Tl₂CdGeSe₄ possesses a band gap of 1.71 eV.

In₄Se₃ is characterized by a band gap of 0.65 eV.

With a band gap of about 1.98 eV, Ga₂Se₃ (sphalerite) is a semiconductor.

NaSc(SeO₃)₂'s band gap is about 5.5 eV.

SnSe0.87S0.1I0.03 has a band gap of 0.93 eV.

AgAlGeSe₄ is a semiconductor whose band gap is about 2.02 eV.